| Crystal | E_g (eV) |
|---|---|
| ScNiSb | 0.38 |
| NiTa2 | 0 |
| nickel (Ni) | 0 |
| Ni(HO)2 | 3.5 |
| trinickel aluminide (Ni3Al) | 0 |
| NiZr2 | 0 |